Cu₃Pd is a metal ($E_g$ = 0 eV). Y₂PdGe₃ is a metal ($E_g$ = 0 eV). YbPdCu₄ is a metal, with no forbidden gap. YPdBi is known to have a forbidden gap of about 0.1 eV. PdPS is a semiconductor with a forbidden gap of 1.4 eV. CePdIn has a forbidden gap of 0 eV. It is a metal.